In the laboratory, Cs2Sn0.9884Te0.0116Cl6 (Fm-3m) shows a unit cell of a = 10.387 Å.
In the laboratory, Ba3YIr2O9 (P63/mmc) shows a unit cell of a = 5.885 Å, c = 14.627 Å, 14.62 Å³ per atom.
In the laboratory, VZn2IO7 (Pc, 293 K) shows a unit cell of 12.99 Å³ per atom.
According to lab measurements, LiRuF6 (R-3, powder, 299 K) has a unit cell of a = 5.074 Å, c = 13.524 Å.
In the laboratory, RuS1.97 (Pa-3) shows a unit cell of a = 5.609 Å.
In the laboratory, Mn0.2Co2.8O4 (Fd-3m, cubic spinel) shows a unit cell of a = 8.076 Å.
According to lab measurements, DyNiSn (Pnma) has a unit cell of a = 7.105 Å, b = 4.453 Å, c = 7.657 Å.
According to lab measurements, LaFe0.75Ni0.25O3 (Pnma, orthorhombic perovskite, 300 K) has a unit cell of a = 5.505 Å, b = 7.83 Å, c = 5.53 Å.